For Bi₇O₅F₁₁, the band gap is 4.05 eV. Disilver fluoride (Ag₂F) is a metal, with no band gap. Another example is PbVO₂(SeO₃)F, with a band gap of 2.69 eV. BaCuSeF exhibits a band gap of about 3.0 eV. EuAgSeF's band gap is around 2.11 eV. Ba₂SnSe₃F₂ has a 2.49 eV band gap.